Table 1. Gap of some solids
Material	E_g (eV)
BaHgSe₂	1.56
Cs₂Hg₆S₇	1.63